How wide is the band gap in lithium zinc thiophosphate (LiZnPS4)? It's 3.38 eV.

For Na2CuSbS3, the band gap is 1.8 eV.